The conduction band of LaCl3 lies about 7.0 eV above its valence band. The accepted value for the band gap of Cs2In2Cl6 is 3.0 eV. CrOCl and CuAlBr2Cl2 have band gaps of 2.8 and 4.39 eV, respectively.